Mo2NiB2 is a metallic conductor, and has no bandgap. For SrB4O7, E_g = 10.33 eV. B4LuRu4 has a bandgap of 0 eV. It is a metal. What is the bandgap of BTa2? It has none, as it is a metal.